Al0.9In1.1Se3
Band gap: 2.3 eV

CsAgPSe₃
Band gap: 2.55 eV

Zn0.25Mn0.75Ga2Se4
Band gap: 2.52 eV

CsCdYSe₃
Band gap: 2.54 eV

Ga₂GeSnSe₆
Band gap: 1.98 eV

Fe₂SiSe₄
Band gap: 0.66 eV